Forbidden gap
- Bi4B2O9: 3.02 eV
- Ca5(PO4)2(SiO4): 5.16 eV
- PrZnAsO: 1.9 eV
- SrHfO3: 6.1 eV
- Ti0.9688V0.0312O2: 3.22 eV
- YSeBO2: 3.45 eV